Values from experiment

TiB (Pnma) was studied experimentally, and its unit cell equals a = 6.12 Å, b = 3.06 Å, c = 4.56 Å, 10.7 Å³ per atom.
As measured, BiH10C4Br4NO (P21/c, 346 K) is found to have a unit cell of 15.5 Å³ per atom.
GdZrSb (I4/mmm, powder) was studied experimentally, and its unit cell equals c = 16.45 Å.
TiC (Fm-3m) was studied experimentally, and its unit cell equals a = 4.6 Å, 12.2 Å³ per atom.
Na2H8C6O11S2 (P-1, 100 K) was studied experimentally, and its unit cell equals 10.0 Å³ per atom.
C12H10ClI3N2Pb (P21/c, 296 K) was studied experimentally, and its unit cell equals 15.5 Å³ per atom.
As measured, MoP2 (Cmc21) is found to have a unit cell of a = 3.13 Å, b = 11.12 Å.
Lu2SiO5 (C2/c, 293 K) was studied experimentally, and its unit cell equals 12.9 Å³ per atom.
As measured, Ba2MnMoO6 (Fm-3m) is found to have a unit cell of a = 8.18 Å, 13.7 Å³ per atom.
NaOH (Cmcm, 294 K) was studied experimentally, and its unit cell equals b = 11.38 Å.
MnGaCoNi (Fm-3m, polycrystal, 340 K) was studied experimentally, and its unit cell equals a = 5.81 Å.
As measured, Ni0.963Fe1.964Ca0.027Co0.014Si0.014Cr0.012Al0.010Mg0.004O4 (Fd-3m, 296.65 K) is found to have a unit cell of a = 8.34 Å.